Reported measurements

compound	ordered moment (measured) [μB]
NdMnAsO (P4/nmm, at 1.6 K, by neutron diffraction, on a powder, for Nd)	1.94
Cr0.888Fe0.112 (Im-3m, for Cr, 4.2 K)	0.41
Pr2Fe2O3Se2 (Immm, powder, orthorhombic low-temperature phase, for Fe, 1.5 K)	3.36
NaFe0.56Cu0.44As (P4/nmm, for Fe, 4 K)	1.12
CeMn2Si2 (I4/mmm, at 4 K, by neutron diffraction, on a powder, for Mn)	2.01
Fe3GeTe2 (P63/mmc, for Fe)	1.625
LaCrSb3 (Pbcm, for Cr, 10 K)	1.91
CoPO4 (Pnma, powder, for Co)	3.1
BaNi2(AsO4)2 (R-3, for Ni, 4.2 K)	2
LiFe(MoO4)2 (P-1, powder, for Fe, 1.5 K)	4.23
Mg(FeGe)6 (P6/mmm, powder, for Fe)	1.59
ErH2 (Fm-3m, powder, for Er)	2.75